Band gap
- BaHf0.45Zr0.55S3: 1.88 eV
- RbHfCuSe3: 1.2 eV
- HfNiSn: 0.49 eV
- Hf: 0 eV